For ScV0.3P0.7O4, the forbidden gap is around 3.94 eV. V8C7 has no forbidden gap: it is a metal. For Pb2V3Se5O18, $E_g$ = 3.14 eV. What is the forbidden gap of Ca5Mg4(VO4)6? It is 2.59 eV. For NdVO4 (zircon), $E_g$ = 3.72 eV. How wide is the forbidden gap in chromium(III) vanadate? It's 2.6 eV.